Reported measurements

composition, source, value [A^3]
"LaAlO3 (Pm-3m): Volume per formula unit of cubic LaAlO3 compressed to a hydrostatic pressure of 14.8 GPa, from a third-order Birch-Murnaghan fit to cubic-phase data up to 63 GPa", lab-measured, 51.163
"KBe2BO3F2 (R32, 291.4 K): Volume of the hexagonal cell (six formula units, twice as many as in the usual R32 phase) of the centrosymmetric R-3c polymorph of KBe2BO3F2 at 291.4 K", lab-measured, 634.27
"ZnCu2SnSe4 (I-4, powder): Change in the tetragonal unit-cell volume of kesterite Cu2Zn(Sn1-xGex)Se4 as x goes from 0 to 1 (all Sn replaced by Ge), linear in x; negative means the cell shrinks", lab-measured, -20.03
"Al2SiO5 (P-1, powder, 300 K): Unit-cell volume of kyanite (four formula units) at 9.6 GPa hydrostatic pressure, down from 292.33 A^3 at ambient pressure", lab-measured, 279.41
"C22H14 (P-1, powder): Unit-cell volume (two molecules) of pentacene at 1.99 GPa hydrostatic pressure, down from 690.13 A^3 at ambient pressure", lab-measured, 618.24
"Fe(SbS2)2 (Pnma): Unit-cell volume (four FeSb2S4 formula units) at 8.046 GPa hydrostatic pressure and room temperature, down from 608.79 A^3 at ambient pressure", lab-measured, 531.58
"LaNbO4 (I41/a, polycrystal, 99% dense, 295 K): Room-temperature unit-cell volume (four formula units) of the tetragonal scheelite phase with 30% of Nb replaced by As, which keeps it tetragonal at room temperature", lab-measured, 332.4
"LaGaO3 (R-3c): Volume of one LaO12 polyhedron (volume per formula unit less the GaO6 octahedron) in R-3c LaGaO3 at a hydrostatic pressure of 8.127 GPa; absolute value, down from 48.024 A^3 at 2.356 GPa", lab-measured, 46.745